Sr2CrReO6 (Fm-3m, film, 200 K): Re spin moment (negative is antiparallel to the Cr spin) at 200 K and 3.5 T near in-plane, not fully saturated, under 0.78% compressive (001) biaxial strain; the nominally relaxed film has -0.77 by measurement -> value -0.76 muB per Re
Sr2CrReO6 (Fm-3m, film, 200 K): Re orbital moment (positive is parallel to the Cr spin, opposite to the Re spin) at 200 K and 3.5 T near in-plane, not fully saturated, at 0.17% tensile (001) biaxial strain, the nominally relaxed reference of a strain series by measurement -> value 0.26 muB per Re